Some typical values of the band gap are 0.33 eV for Te and 0 eV for ZrGeTe.